Consider Ba₃Zr₂S₇, which has a band gap of 1.28 eV.

How wide is the band gap in RbSnAsS₅? It's about 2.07 eV.

ZnDy₂S₄ possesses a band gap of 3.1 eV.

SrCuSF is a wide-gap material with a band gap of 3.1 eV.